- Cs5Ti6AgSe27 (P31c, 153 K): unit cell (measured) a = 13.57 Å, c = 13.94 Å, 28.5 Å³ per atom
- In0.686Pd0.782Au0.532 (Pm-3m): unit cell (measured) a = 3.24 Å
- K2CuH4Cl4O2 (P42/mnm): unit cell (measured) a = 7.45 Å, c = 7.88 Å, 16.8 Å³ per atom
- Dy3GaFeS7 (P63, 293 K): unit cell (measured) a = 9.59 Å, c = 6.11 Å
- MoTe2 (P63/mmc, 2H): unit cell (measured) a = 3.52 Å, c = 13.97 Å
- Li2ZnBr4 (Pnma): unit cell (measured) a = 13.6 Å, b = 7.88 Å, c = 6.47 Å, 24.8 Å³ per atom
- C36H42Cl10Se2Ti (P-1, 120 K): unit cell (measured) 11.3 Å³ per atom
- La1.9Eu0.1Zr2O7 (Fd-3m, nanostructure): unit cell (measured) a = 10.8 Å
- Ti2FeS2Se2 (C2/m): unit cell (measured) b = 3.5 Å
- La3BiC2 (P21/m, 290 K): unit cell (measured) a = 4.53 Å, b = 10.4 Å, c = 6.83 Å
- CsCa0.98Tm0.02Br2.4I0.6 (Pm-3m): unit cell (measured) a = 5.76 Å
- BaGdCuSe3 (Cmcm, 153 K): unit cell (measured) c = 10.67 Å